NdCoAsO
Band gap: 0 eV

NdOs4Sb12
Band gap: 0 eV

neodymium hafnate
Band gap: 5.0 eV

neodymium(III) selenide (Nd2Se3)
Band gap: 1.6 eV

NdSF
Band gap: 2.6 eV

neodymium (Nd)
Band gap: 0 eV